## LiFeGe2O6 (P21/c, at low temperature)
Experimental results
magnetic order: antiferromagnetic

## BaMn2NdO6 (P4/mmm, of the Mn moments, in an A-type pattern, at 5 K, from the magnetisation, on a polycrystal, for Mn)
Experimental results
magnetic order: antiferromagnetic